PuRh2 is metallic, so its band gap is 0 eV.

The band gap in ZnRh2O4 amounts to 2.2 eV.